The band gap of NdCuO₂ is 3.14 eV.

How wide is the band gap in holmium vanadate? It's about 3.79 eV.